Cs4Cd(BiCl6)2 possesses a band gap of around 3.2 eV. The valence and conduction bands of Cd2Hg2Br2S2 are separated by 2.41 eV. Consider SrCdSiS4, which has a band gap of 3.61 eV. The valence and conduction bands of AgCd2GaSe4 are separated by approximately 1.7 eV. CdIn2Se4 (α) is a semiconductor whose band gap is 1.51 eV. How wide is the band gap in Na6Cd7S10? It's 2.62 eV. For CsCdInTe3, the band gap is 1.78 eV. Cadmium(II) telluride (CdTe) exhibits a band gap of approximately 1.48 eV. Take the band gap of CdIn2Se2S2 to be about 1.95 eV. The conduction band of cadmium dibromide (CdBr2) lies 4.5 eV above its valence band.